$E_g$(KClO4) = 6.0 eV.

The forbidden gap in Sm2Ti2S2O5 amounts to 2.0 eV.

It takes around 6.6 eV to lift an electron across the forbidden gap of Y3Ga5O12.

For GdBi2ClO4, $E_g$ = 2.34 eV.